The band-gap energy is 0 eV for Eu2Ga3Ir, 3.39 eV for Ga0.999Eu0.001N, 1.65 eV for EuS and 4.73 eV for EuNbO4.